As0.41P0.59 is characterized by a gap of 0.19 eV. It takes approximately 1.3 eV to lift an electron across the gap of FePSe₃. Take the gap of OsAs₂ to be about 0.9 eV. BaOs₄P₁₂ has no gap: it is a metal.